Band-gap energy
- Hf5Re24: 0 eV
- Re2Sc: 0 eV
- RhP2: 1.0 eV
- U2SnRh2: 0 eV